Cs2WO1.3Cl4.7
Bandgap: 1.35 eV

ZnHg3S2Cl4
Bandgap: 2.65 eV

CsSnCl0.3Br2.7
Bandgap: 1.87 eV

Sb4Cl2O5
Bandgap: 3.4 eV